What is the band gap of NbO2F? It is 3.2 eV. HgEuSnS4 is a semiconductor. Its band gap is approximately 2.14 eV.